## RhGe (Pnma, orthorhombic MnP-type, Pnma setting)
Measured results
unit cell: a = 5.704 Å, b = 3.215 Å, c = 6.504 Å

## CH9N9 (P-1, 193 K)
Measured results
unit cell: 8.80 Å³ per atom

## Ti3Rh5 (Pbam)
Measured results
unit cell: a = 5.36 Å, b = 10.42 Å, c = 4.08 Å, 14.24 Å³ per atom

## NaCaBeSi2O6F (P212121)
Measured results
unit cell: a = 7.401 Å, b = 7.412 Å, c = 9.99 Å, 11.42 Å³ per atom

## LaOFeP (P4/nmm, powder, tetragonal ZrCuSiAs-type layered)
Measured results
unit cell: a = 3.962 Å, c = 8.511 Å

## SrIr2B2 (Fddd)
Measured results
unit cell: a = 6.027 Å

## Sr3Ti2O7 (I4/mmm, powder)
Measured results
unit cell: a = 3.902 Å, c = 20.371 Å

## Mn3Cu0.5Sn0.5N0.86 (Pm-3m, 10 K)
Measured results
unit cell: a = 3.958 Å

## YbLuCoMnO6 (P21/c, 295 K)
Measured results
unit cell: a = 5.169 Å, b = 5.547 Å

## BaCu2Si2O7 (Pnma)
Measured results
unit cell: a = 6.856 Å, b = 13.172 Å, c = 6.89 Å, 12.96 Å³ per atom

## C30H10F6N2O4S2 (P21/c, 296 K)
Measured results
unit cell: a = 18.764 Å, b = 4.777 Å, c = 13.468 Å

## NO2 (P21/c, 228 K)
Measured results
unit cell: 13.54 Å³ per atom